Reported measurements

Sn (I41/amd, film, 20 nm, 110 K): Mean force constant of tin in the diamond structure (α-Sn) at 110 K, from the measured phonon density of states, ± 21 N/m; it is stiffer than β-Sn, for which the same film after transforming gives 60 ± 6 N/m and a bulk foil 69 ± 3 N/m | experimental | value 148 N/m